The band gap in CsBa₂SnS₄Cl amounts to 2.6 eV. Another example is Cs₂NaBiCl₆, with a band gap of 3.42 eV.